| Compound | Band gap (eV) |
|---|---|
| Ca3Al2Ge3O12 | 6.0 |
| CdAl2S4 | 4.2 |
| Li5AlSe4 | 3.65 |
| Co2CrAl | 0 |
| Cr2AlC | 0 |
| BaAlGe | 0 |